The bandgap of Li₂EuGeS₄ is 2.54 eV.

With a bandgap of about 1.93 eV, Na₂MnGe₂Se₆ is a semiconductor.

GePb₄Se₅ is characterized by a bandgap of approximately 0.35 eV.

CoGe is metallic, so its bandgap is 0 eV.

BaGa₂GeS₆ has a wider bandgap (3.26 eV) than Mg₂GeSe₄ (2.02 eV).

Cu2GeS1.2Se1.8 is a semiconductor with a bandgap of approximately 1.26 eV.

Na₈Eu₂(Ge₂S₆)₂ has a bandgap of 2.15 eV.

Take the bandgap of Tl₂GeSe₃ to be around 1.7 eV.

Li₂HgGeSe₄ has a 2.27 eV bandgap.